manganese(II) chromite (MnCr2O4)
Forbidden gap: 2.5 eV

MnU6
Forbidden gap: 0 eV

MnAl6
Forbidden gap: 0 eV

manganese orthotellurate (Mn3TeO6)
Forbidden gap: 2.6 eV